chromium monosilicide
Band gap: 0 eV

CsBaAsS₄
Band gap: 2.91 eV

CsAgTeS₃
Band gap: 2.4 eV

tetracesium lead hexabromide
Band gap: 3.9 eV

Cs₃ZnI₅
Band gap: 4.33 eV

CsZnErTe₃
Band gap: 2.12 eV

CsSnBr0.99Cl2.01
Band gap: 2.42 eV

Cs₂Nb₄O₁₁
Band gap: 3.7 eV

caesium lithium molybdate
Band gap: 4.2 eV

CsPbBrCl₂
Band gap: 2.88 eV